Table 3. Bandgap of some solids
Material	$E_g$ (eV)
tungsten(VI) dichloride dioxide (WO2Cl2)	2.8
La3WO6Cl3	3.84
NaBiMoWO8	3.24
sodium tetratungstate	3.1